The gap of Sr2GaNbO6 is 3.8 eV. In(PO3)3 has a 5.6 eV gap.